Na₂Ti₆O₁₃
Band gap: 3.5 eV

CsLa₂Ti₂NbO₁₀
Band gap: 3.85 eV

TiOCl
Band gap: 1.8 eV

Gd₂Ti₂S₂O₅
Band gap: 1.88 eV

Li₂TiTeO₆
Band gap: 3.67 eV

MgTi(NiSb)₂
Band gap: 0.22 eV

Ti0.625Mo0.375
Band gap: 0 eV

BaTiSe₃
Band gap: 0.2 eV

TiN
Band gap: 0 eV

Bi₆Fe₂Ti₃O₁₈
Band gap: 2.5 eV